The gap is 3.83 eV for NaTePO5 and 3.85 eV for BiPO4 (P21/c).